Measured properties

| compound | value [cm-1/kbar], experimental |
|---|---|
| Mg2SiO4 (Pnma, olivine, 291 K): Raman mode at 290 cm-1 | 0.306 |
| Mg2SiO4 (Pnma, olivine, 291 K): Raman mode at 922 cm-1, quasi-hydrostatic | 0.302 |
| InSe (R3m, 3-layer polytype): Pressure coefficient dω/dP of the homopolar A1 optical phonon (115 cm-1 at ambient pressure) under hydrostatic pressure (positive: the mode stiffens) | 0.54 |
| SiO2 (P42/mnm): Initial pressure slope of the frequency of stishovite's Eg Raman mode (589 cm-1 at 1 atm), from a quadratic fit up to 410 kbar; positive means it stiffens under compression | 0.217 |
| SiO2 (P42/mnm): Initial pressure slope of the frequency of stishovite's soft B1g Raman mode (232 cm-1 at 1 atm), from a quadratic fit up to 410 kbar; negative means it softens under compression | -0.102 |
| SiO2 (P42/mnm): Initial pressure slope of the frequency of stishovite's B2g Raman mode (966 cm-1 at 1 atm), from a quadratic fit up to 410 kbar; positive means it stiffens under compression | 0.383 |